Band gap
- LaZrO2N: 2.8 eV
- LaIn4Au2: 0 eV
- La2Sb: 0 eV
- LaS3Y: 2.0 eV
- La2O2SO4: 5.3 eV
- Sr0.97La0.03TiO3: 3.12 eV